For In2Mo6Te6, the energy gap is zero.

What is the energy gap of Pd3Te? It has none, as it is a metal.

The accepted value for the energy gap of Mo0.91W0.09Te2 is 0.98 eV.

Going from Bi2Te2Se to CsAgTeS3, the energy gap rises from 0.3 eV to 2.4 eV.

Consider Pb0.94Sn0.06Se0.94Te0.06, which has an energy gap of about 0.16 eV.

E_g(Te) = 0.33 eV.

For Cu0.68Ag0.3InTe2, the energy gap is approximately 0.9 eV.

What is the energy gap of CdGa4Sb4Te? It is 0.8 eV.

Ag3AuTe2's energy gap is 0.58 eV.